Table 5. Band gap of some solids
Material	Eg (eV)
Ag₂CdSiS₄	2.56
Zn0.97Cd0.03Se	2.66
cadmium pyrotantalate (Cd₂Ta₂O₇)	3.35
RbCdCO₃F	5.35
KCdCO₃F	5.11
CeCd₃P₃	0.75